compound	value (experimental) [A]
P (R-3m, 298 K): Rhombohedral-cell edge a of A7 phosphorus under 9.72 GPa of hydrostatic pressure at 298 K (down from 3.516 A at 6.05 GPa)	3.44
InSb (F-43m, film): End point at 100% Bi of the linear (Vegard) trend of the measured cubic lattice constant of InSb with up to 2.4% of Sb replaced by Bi; Bi expands the lattice (an extrapolation, uncertainty 0.010 A)	6.626
NbO2 (I41/a, powder): Lattice constant c of alpha-NbO2 at a pressure of 5.6 GPa, where it coexists with beta-NbO2 (down from 5.9878 A at ambient pressure)	5.9482
VO2 (Pnma): Mean Fe-O bond length in natural paramontroseite V0.84Fe0.19Al0.03O2, where Fe is found on a four-coordinate (tetrahedral) site in the channels rather than on the octahedral V site	1.812
U3Si (Pm-3m): Lattice constant a of tetragonal U3Si (I4/mcm, 16-atom cell, whose a corresponds to √2 times the cubic Pm-3m lattice constant)	6.033
BaTiO3 (P63/mmc, 6-layer polytype, powder): Fe-O bond length of Fe3+ on the corner-sharing Ti(1) site in 6H BaTiO3 with 10% of Ti replaced by Fe, annealed at 1500 C	2.04
SrTiO3 (Pm-3m, powder, 300 K): Mean Fe-O nearest-neighbour distance in SrTiO3 with 3% Fe nominally replacing Ti (mixed Fe3+ and Fe4+), fitted with all Fe on the Ti site; the authors suggest about a quarter of the Fe may sit on Sr sites	1.93
Sr3Ti2O7 (I4/mmm, film, 50 nm): Out-of-plane lattice constant c (absolute value, +/-0.02 A) of a 50 nm (001) Sr3Ti2O7 film grown epitaxially on (001) LSAT, which is compressive in plane (nominal misfit about -0.8%, estimated from the usual lattice constants; the film's in-plane constant is not reported)	20.41